The energy gap is 3.5 eV for LaVO4, 3.52 eV for Cu6Si6O18, 5.35 eV for LaOBr, 8.27 eV for LuPO4, 2.6 eV for NaAu(IO3)4, 3.9 eV for Ca2CdTeO6, 2.1 eV for CuGa0.3Al0.7O2, 9.0 eV for B2O3, 2.82 eV for Ca4Bi6O13 and 1.8 eV for MgBi2O6.